Bi3Fe is a metallic conductor, and has no energy gap. La0.92Bi1.08S3 has an energy gap of approximately 0.98 eV.